Experimental results

[lab-measured] Ho3TaO7 (Cmcm, powder, 295 K): unit cell = a = 7.425 Å, b = 10.493 Å, c = 7.455 Å
[lab-measured] NbH7C4N2Cl6 (C2/c, 200 K): unit cell = 15.98 Å³ per atom
[lab-measured] Pb0.64Bi0.36 (P63/mmc, 295 K): unit cell = a = 3.509 Å, c = 5.804 Å
[lab-measured] Ba3NaNbO6 (R-3c, powder): unit cell = a = 10.266 Å, c = 11.953 Å
[lab-measured] KGa2Cl7 (Pna21): unit cell = a = 11.822 Å, b = 8.944 Å, c = 10.708 Å, 28.30 Å³ per atom
[lab-measured] Y5Mo2O12 (C2/m): unit cell = a = 12.238 Å, b = 5.718 Å, c = 7.484 Å
[lab-measured] CsGaSe2 (C2/c, powder, 293 K): unit cell = a = 7.65 Å
[lab-measured] KBe4B3O9 (P2/c, 293 K): unit cell = 9.20 Å³ per atom
[lab-measured] Sr2BrN (R-3m): unit cell = a = 3.932 Å, c = 21.838 Å, 24.37 Å³ per atom
[lab-measured] Fe4GeP4H12O22 (P21/c, 173 K): unit cell = 9.27 Å³ per atom
[lab-measured] TlAsS2 (P21/c): unit cell = 25.65 Å³ per atom
[lab-measured] NaBPt3 (P6/mmm): unit cell = a = 5.547 Å, c = 5.504 Å, 14.67 Å³ per atom
[lab-measured] Ce0.8La0.2O1.9 (Fm-3m): unit cell = a = 5.462 Å
[lab-measured] Ti0.88Nb0.12O0.0018 (Cmcm): unit cell = a = 3.047 Å, b = 4.999 Å, c = 4.679 Å
[lab-measured] SiC (R3m): unit cell = a = 3.082 Å, c = 60.49 Å, 10.37 Å³ per atom
[lab-measured] Ag8GeS6 (Pna21): unit cell = a = 15.147 Å, b = 7.469 Å, c = 10.584 Å
[lab-measured] CsSnBr3 (Pm-3m, film): unit cell = a = 5.8 Å
[lab-measured] GeS (Pnma): unit cell = a = 10.481 Å, b = 3.646 Å, c = 4.299 Å, 20.54 Å³ per atom
[lab-measured] NaLuO2 (Fm-3m): unit cell = a = 4.715 Å
[lab-measured] Cs2SiSe4 (C2/m, 298 K): unit cell = a = 15.148 Å, b = 7.599 Å, c = 10.057 Å
[lab-measured] NdCuS2 (P21/c): unit cell = a = 6.539 Å, b = 7.197 Å, c = 6.84 Å
[lab-measured] Mn3O4 (I41/amd, powder, 300 K): unit cell = a = 5.759 Å, c = 9.466 Å
[lab-measured] TaSe1.7Te0.3 (R3m, 3-layer polytype, 296 K): unit cell = a = 3.46 Å, c = 19.523 Å
[lab-measured] C18H12CoN2S2 (P21/c, 112 K): unit cell = 9.90 Å³ per atom
[lab-measured] Sm2CuTe2S2O14 (P-1, 298 K): unit cell = 13.80 Å³ per atom
[lab-measured] CaSe (Fm-3m): unit cell = a = 5.916 Å
[lab-measured] BePd2 (I4/mmm, powder, 295 K): unit cell = a = 2.75 Å, c = 9.715 Å
[lab-measured] Ti3SiC2 (P63/mmc, powder): unit cell = a = 3.066 Å
[lab-measured] (NH4)3VO8 (I-42m, powder): unit cell = c = 8.194 Å
[lab-measured] Al3Pb5F19 (I4/mcm): unit cell = a = 14.29 Å, c = 7.23 Å, 13.67 Å³ per atom
[lab-measured] Te2Rh3 (Cmcm): unit cell = a = 3.697 Å, b = 12.446 Å, c = 7.694 Å, 17.70 Å³ per atom
[lab-measured] Cd0.875Zn0.125S (P63mc): unit cell = a = 4.118 Å, c = 6.635 Å